Table 7. Band gap of some solids
Material	$E_g$ (eV)
CsTl0.9Cl3	2.5
TlInS₂	2.2
TlSbP₂Se₆	1.68
Tl	0
PtTl₂	0
Tl₄GeSe₄	1.6
TlErP₂Se₆	2.13
Tl₂S₅	1.5
Tl₄SiSe₄	1.7
Tl₂Hg₃S₄	2.05